SnS1.6Se0.4 possesses a gap of 1.9 eV. The accepted value for the gap of CuInS0.8Se1.2 is around 1.09 eV. It takes approximately 3.63 eV to lift an electron across the gap of Ba3S(GeOS3). $E_g$(HgTlS2) = 1.28 eV. With a gap of approximately 2.2 eV, Tl4SiS4 is a semiconductor. CuSnCrS4 is known to have a gap of 0.9 eV.